compound	value (measured) [muB per Mn atom]
Ni (Fm-3m): Average magnetic moment of a Mn atom dissolved at 2 at.% in fcc Ni, approximate; positive means parallel to the host magnetization	3
Mn3ZnC (Pm-3m, powder): Approximate ordered moment per Mn atom in the cubic collinear ferromagnetic state of Mn3ZnC, which is the room-temperature structure (not a low-temperature saturation value)	1.3